By experiment, one obtains for MgF2 (P42/mnm, along c, 293 K) a linear thermal expansion coefficient of 14.5 10⁻⁶/K.
Measurements on LiGaO2 (Pna21, powder, along c, 293 to 1423 K) yield a linear thermal expansion coefficient of 13.6 10⁻⁶/K.
By experiment, one obtains for Mg2PO4OH (Pnma, powder, epsilon polymorph, orthorhombic, 293 K) a linear thermal expansion coefficient of 7.3 10⁻⁶/K.
Measurements on KYb(WO4)2 (C2/c, powder, along a, 298 to 773 K) yield a linear thermal expansion coefficient of 10.5 10⁻⁶/K.
By experiment, one obtains for V2GeC (P63/mmc, powder, in the basal plane, 298 to 1073 K) a linear thermal expansion coefficient of 6.9 10⁻⁶/K.
Measurements on KClO4 (Pnma, along a, 298 K) yield a linear thermal expansion coefficient of 71 10⁻⁶/K.
By experiment, one obtains for MoB2 (P6/mmm, powder, along c, 300 K) a linear thermal expansion coefficient of 8.4 10⁻⁶/K.
Measurements on BP (F-43m, zinc blende, 300 K) yield a linear thermal expansion coefficient of 3.2 10⁻⁶/K.
By experiment, one obtains for V2O5 (Pmmn, powder, along c, 303 to 902 K) a linear thermal expansion coefficient of 35.2 10⁻⁶/K.
Measurements on Zr2Co0.583Ni0.417 (I4/mcm, along c, 303 to 573 K) yield a linear thermal expansion coefficient of -1 10⁻⁶/K.
By experiment, one obtains for Co0.6Zn0.4O (Fm-3m, 298 K) a linear thermal expansion coefficient of 12.4 10⁻⁶/K.
Measurements on Zr2Co0.583Ni0.417 (I4/mcm, 303 to 573 K) yield a linear thermal expansion coefficient of 9 10⁻⁶/K.
By experiment, one obtains for Au0.2Ag0.8 (Fm-3m, 273 to 373 K) a linear thermal expansion coefficient of 17.2 10⁻⁶/K.
By experiment, one obtains for MgSO4 (Pnma, powder, along a, 300 K) a linear thermal expansion coefficient of 2.5 10⁻⁶/K.
Measurements on CaCO3 (R-3c, 293 to 373 K) yield a linear thermal expansion coefficient of 4.38 10⁻⁶/K.
By experiment, one obtains for V2O3 (R-3c, along c, 295 K) a linear thermal expansion coefficient of -8.6 10⁻⁶/K.
Measurements on Lu2O3 (Ia-3, 295 K) yield a linear thermal expansion coefficient of 5.5 10⁻⁶/K.
Measurements on Y0.778Lu0.219Yb0.003VO4 (I41/amd, in the basal plane, 300 to 777 K) yield a linear thermal expansion coefficient of 1.73 10⁻⁶/K.
Measurements on DyVO4 (I41/amd, powder, in the basal plane, 303 to 1173 K) yield a linear thermal expansion coefficient of 3.58 10⁻⁶/K.
Measurements on Ca5P3O12F (P63/m, powder, 295 to 1173 K) yield a linear thermal expansion coefficient of 13.5 10⁻⁶/K.
By experiment, one obtains for CrFeCoNi (Fm-3m, 300 K) a linear thermal expansion coefficient of 14.5 10⁻⁶/K.
By experiment, one obtains for Ho4Hf3O12 (Fm-3m, 300 to 1473 K) a linear thermal expansion coefficient of 9.51 10⁻⁶/K.
Measurements on Al2SiO5 (P-1, powder, along c, 295 to 1473 K) yield a linear thermal expansion coefficient of 9.4 10⁻⁶/K.
By experiment, one obtains for MgSiO3 (R-3, 298 to 876 K) a linear thermal expansion coefficient of 8.13 10⁻⁶/K.